SrCuAs (P63/mmc) by measurement -> unit cell a = 4.273 Å
Cr3Ir (Pm-3n) by measurement -> unit cell a = 4.685 Å, 12.85 Å³ per atom